| Crystal | Band gap (eV) |
|---|---|
| cerium dicarbide (CeC2) | 0 |
| Al5C3N | 2.2 |
| Ca2CdTeO6 | 3.9 |
| CaFe4Sb12 | 0 |
| Ca2CdP2 | 1.98 |
| Ca3PbN | 0 |
| Ca5As2(NH)2 | 2.01 |
| Ca2InN | 0 |
| calcium indium sulfide (CaIn2S4) | 1.98 |
| CaMg1.42Zn0.58N2 | 2.8 |